formula, source, Young's modulus [GPa]
Li (Im-3m), measured, 7.82
"YB2C2 (P4/mbm, polycrystal)", measured, 207